Experimental results

Task: give the experimental result for CuBiSCl2 (Cmcm, powder, orthorhombic Cmcm, UV-vis-NIR diffuse reflectance).
Answer: band gap 1.25 eV

Task: give the experimental result for Ga2O3 (C2/m, doped, beta (monoclinic), polarized optical transmission spectroscopy, 300 K).
Answer: band gap 4.54 eV

Task: give the experimental result for Cd0.56Mg0.44Se (P63mc, photoacoustic spectroscopy, 300 K).
Answer: band gap 2.7 eV

Task: give the experimental result for DyVO4 (I41/amd, powder, diffuse reflectance).
Answer: band gap 3.65 eV

Task: give the experimental result for Ga2O3 (C2/m, film, beta, monoclinic, UV-vis transmission).
Answer: band gap 4.93 eV

Q: What band gap has been measured for CdSe0.19Te0.81 (F-43m, photoluminescence exciton peak)?
A: 1.43 eV.

Task: give the experimental result for CdSe0.36Te0.64 (F-43m, photoluminescence exciton peak).
Answer: band gap 1.38 eV

Q: What band gap has been measured for PbBiO2I (I4/mmm, absorption edge in diffuse reflectance at ambient pressure)?
A: 2.2 eV.